Eg(Na2CuSbS3) = 1.8 eV.

Li2BaSnS4 exhibits a band gap of 3.07 eV.

Mn3As2H26S8N10 has a 2.46 eV band gap.

Arsenic trisulfide (As2S3) is known to have a band gap of 2.5 eV.

The band gap of copper germanium sulphide is 1.59 eV.

The band gap of Cu2GeS1.2Se1.8 (1.26 eV) is narrower than that of LaErS3 (1.6 eV).

Mercury sulfide (HgS)'s band gap is approximately 2.0 eV.

Li2ZnGeS4 is known to have a band gap of 4.07 eV.

La2O2SO4's band gap is 5.3 eV.